Zr5Re24 is a metal (Eg = 0 eV).

SnZr0.58Ti0.42Se3 is a semiconductor whose band gap is 0.78 eV.

The conduction band of EuZrS3 lies 1.09 eV above its valence band.

Ti0.25Zr0.75 is metallic, so its band gap is 0 eV.

For BaHf0.331Zr0.669S3, Eg = 1.88 eV.

BaZrN2 is a semiconductor with a band gap of about 1.97 eV.

Zr2Si is metallic, so its band gap is 0 eV.

Tc2Zr has no band gap: it is a metal.

GeIrZr is a metallic conductor, and has no band gap.

With a band gap of 1.88 eV, BaHf0.176Zr0.824S3 is a semiconductor.